YCoC is a metallic conductor, and has no energy gap.

CoGe has no energy gap: it is a metal.